Table 2. Gap of some solids
Material	$E_g$ (eV)
Ga0.997B0.003Se	1.96
(TaSe₄)₂I	0.26
Rb₂Cd(SeO₃)₂	4.75
Li₂In₂GeSe₆	2.3